composition, source, value [A]
"KrF2 (P42/mnm, 148 K): Lattice constant a of KrF2 in its low-temperature I4/mmm form (alpha-KrF2, Z = 2) instead of P42/mnm, at -125 degC", measured, 4.179